| Material | Bandgap (eV) |
|---|---|
| Hg₃Se₂Cl₂ | 3.2 |
| Bi1.5Sb0.5YO4Cl | 2.1 |
| C₁₆H₂₄Cl₄CuN₂ | 2.53 |
| Cs2SnCl5.6Br0.4 | 3.87 |